For CsFe₂As₂, the band gap is zero.

For FeGe, the band gap is zero.

BaCsFe₄As₄ is metallic, so its band gap is 0 eV.

Eg(YFeO₃) = 2.6 eV.

The band gap of PbFe₂Te₄ (0.55 eV) is narrower than that of FeTe₂ (0.92 eV).

Fe₂SiSe₄ exhibits a band gap of about 0.66 eV.

Fe₂Ge₂La is a metal, with no band gap.

It takes 2.15 eV to lift an electron across the band gap of Gd₂FeSbO₇.

For Cu₂FeSnS₄, the band gap is 1.5 eV.